Experimental results

Si2N2O (Cmc21, powder): Linear compressibility along b (the 5.45 A axis of Cmc21), -(1/b) db/dP, averaged over hydrostatic pressures from 0 to 23 kbar; positive means the axis shortens (uncertainty 2 in the same unit) | experimental | value 34 1e-5 1/kbar